| Crystal | Eg (eV) |
|---|---|
| KInSnS4 | 2.3 |
| strontium sulphide | 4.1 |
| SnS0.3Se0.7 | 0.91 |
| Ni3Bi2S2 | 0 |
| thallium vanadium sulfide (Tl3VS4) | 1.8 |
| palladium disulfide (PdS2) | 0.7 |